Laboratory data

Q: What unit cell has been measured for C2H6Cl5TaTe (Cmc21, 100 K)?
A: b = 11.998 Å.